Barium tin oxide (BaSnO3) possesses a band gap of 3.1 eV. For gadolinium stannate (Gd2Sn2O7), $E_g$ = 4.9 eV. Y2Mo4O15 exhibits a band gap of 3.5 eV. La2Co2Se2O3 possesses a band gap of 1.4 eV. $E_g$(strontium chromate(VI)) = 2.44 eV. The band gap is 3.0 eV in LaGaS2O, against 2.3 eV in Nb2Sn2O7. Disilver sulfate (Ag2SO4) is a wide-gap material with a band gap of 3.86 eV. PtCoO2 has no band gap: it is a metal. The band gap in calcium ferrite (CaFe2O4) amounts to 1.9 eV.